Values from experiment

## Na5Ba3N (Pnma, 293 K)
Lab-measured results
resistivity: 50 μΩ cm

## RuAs (Pnma, polycrystal, 300 K)
Lab-measured results
resistivity: 754 μΩ cm

## HfV2 (Fd-3m, polycrystal, 293 K)
Lab-measured results
resistivity: 70 μΩ cm

## NbB (Cmcm, 293 K)
Lab-measured results
resistivity: 64.5 μΩ cm

## Na(SnAs)2 (R-3m, in the basal plane, 295 K)
Lab-measured results
resistivity: 290 μΩ cm

## Nb (Im-3m, film, bcc, 295 K)
Lab-measured results
resistivity: 18.7 μΩ cm

## Co2MnGa (Fm-3m, film, 30 nm, L2_1 full Heusler, 300 K)
Lab-measured results
resistivity: 220 μΩ cm

## SrNbO3 (Pnma, film, 10 nm, 295 K)
Lab-measured results
resistivity: 69 μΩ cm